CoBi has a band gap of 0 eV. It is a metal. How wide is the band gap in La₂Co₂Se₂O₃? It's approximately 1.4 eV. CoGa₂O₄ is a wide-gap material. Its band gap is around 3.55 eV. For Co₂Sc, the band gap is zero.